Laboratory data

Mn2Te3O8 (C2/c) was studied experimentally, and its unit cell equals 15.67 Å³ per atom. Ba3Cr2O8 (R-3m, powder, rhombohedral R-3m, hexagonal axes, hexagonal setting, 300 K) was studied experimentally, and its unit cell equals a = 5.742 Å, c = 21.387 Å. As measured, Y2Co12P7 (P-6, powder) is found to have a unit cell of a = 9.055 Å. As measured, BaPtIn3 (I4/mmm) is found to have a unit cell of a = 4.813 Å, c = 11.669 Å. As measured, LiCoFeF6 (P42/mnm) is found to have a unit cell of a = 4.665 Å. As measured, Cs2AgBiCl6 (Fm-3m, 293 K) is found to have a unit cell of a = 10.751 Å. As measured, Mg0.997Al1.998Cr0.002Zn0.003O4 (Fd-3m) is found to have a unit cell of a = 8.089 Å. LaAlSi (I41md, 150 K) was studied experimentally, and its unit cell equals a = 4.306 Å, c = 14.664 Å. C30H23NO3 (P21, 100 K) was studied experimentally, and its unit cell equals 10.52 Å³ per atom. CsGeBiS4 (P21/c, 153 K) was studied experimentally, and its unit cell equals 28.72 Å³ per atom. Ba4Bi3 (I-43d) was studied experimentally, and its unit cell equals a = 10.55 Å, 41.94 Å³ per atom. B2Ru (Pmmn) was studied experimentally, and its unit cell equals a = 2.865 Å, b = 4.645 Å, c = 4.045 Å, 8.97 Å³ per atom.